It takes 3.21 eV to lift an electron across the bandgap of Ti0.995V0.005O2. Titanium monosilicide (TiSi) is a metal (E_g = 0 eV). RuTi has no bandgap: it is a metal. CaLa₂Ti₃O₁₀ possesses a bandgap of 3.4 eV. Another example is zirconium titanate, with a bandgap of approximately 3.65 eV. Cobalt(II) titanate is a semiconductor. Its bandgap is approximately 2.25 eV.